The bandgap of NpBe13 is 0 eV, as it is metallic. NpIr2 is metallic, so its bandgap is 0 eV.